Values from experiment

Experiments find that ThTeWO7 (P21/c, 293 K) has a unit cell of 13.47 Å³ per atom. Experiments find that C5H4N2O3S2 (P-1, 293 K) has a unit cell of a = 5.833 Å, b = 7.459 Å, c = 9.197 Å. Experiments find that PrCoAsO (P4/nmm) has a unit cell of a = 4.005 Å, c = 8.344 Å. Experiment gives GaAgS2 (I-42d) a unit cell of a = 5.754 Å, c = 10.295 Å, 21.30 Å³ per atom. Experiments find that ZrIn2 (I41/amd) has a unit cell of a = 4.382 Å, c = 27.236 Å. Experiments find that C4H6O3 (P21/c, 200 K) has a unit cell of 8.87 Å³ per atom. Experiment gives SbSeBr (Pnma, film) a unit cell of a = 8.321 Å, b = 4.017 Å, c = 10.23 Å. Experiments find that BaB2O4 (R3c, 223 K) has a unit cell of a = 12.582 Å, c = 12.752 Å, 13.88 Å³ per atom. Experiments find that C3H8O4NCl (P21/c, 293 K) has a unit cell of 9.71 Å³ per atom. Experiments find that C4H4FeN4O2S (P-1, 183 K) has a unit cell of 12.20 Å³ per atom. Experiments find that Na2ZnP2O7 (P42/mnm) has a unit cell of a = 7.687 Å, c = 10.275 Å, 12.65 Å³ per atom. Experiments find that LaVO3 (Pnma, orthorhombic perovskite, 300 K) has a unit cell of a = 5.553 Å, b = 7.845 Å, c = 5.553 Å. Experiments find that Fe7P11O38 (P63, 300 K) has a unit cell of a = 14.45 Å, c = 7.426 Å, 11.99 Å³ per atom. Experiment gives V3Pb (Pm-3n) a unit cell of a = 4.937 Å, 15.04 Å³ per atom. Experiment gives Cs2Sn0.9901Te0.0099Cl6 (Fm-3m) a unit cell of a = 10.386 Å. Experiment gives CoF2 (P42/mnm, rutile, 300 K) a unit cell of a = 4.695 Å, c = 3.182 Å. Experiments find that KC (I41/acd) has a unit cell of a = 7.569 Å, c = 14.521 Å, 26.00 Å³ per atom. Experiments find that EuSi2Ir2 (I4/mmm) has a unit cell of a = 4.074 Å, c = 10.108 Å, 16.78 Å³ per atom. Experiments find that ZrCo0.7Ni0.3 (Pm-3m) has a unit cell of a = 3.199 Å. Experiment gives SrTi0.99Nb0.01O3 (Pm-3m, doped, cubic perovskite) a unit cell of a = 3.907 Å. Experiment gives TiO2 (I41/amd, powder) a unit cell of a = 3.787 Å, c = 9.539 Å. Experiments find that Er2BiO2 (I4/mmm, powder) has a unit cell of a = 3.845 Å. Experiments find that U2CrN3 (Immm, powder) has a unit cell of c = 12.334 Å. Experiment gives C4S5O (Pc, 294 K) a unit cell of 18.66 Å³ per atom.